Band gap
- BiOIO₃: 3.2 eV
- (Al0.11Ga0.89)2O3: 4.88 eV
- Li₂IrO₃: 0.34 eV
- BaNb₂P₂O₁₁: 3.55 eV
- Sm₂CuO₄: 1.2 eV
- PbVO₂(SeO₃)F: 2.69 eV